The conduction band of KAgCdS2 lies about 1.92 eV above its valence band.

The bandgap of Ag2BiO3 is 1.25 eV.

Ag3Sb is a metal ($E_g$ = 0 eV).

AgF's bandgap is about 2.8 eV.